CuZn
Band gap: 0 eV

ZnCe6Si2S14
Band gap: 1.8 eV

LaZnPO
Band gap: 1.5 eV

zinc metavanadate
Band gap: 2.09 eV

Os2Zr
Band gap: 0 eV

zirconium pentatelluride
Band gap: 0.07 eV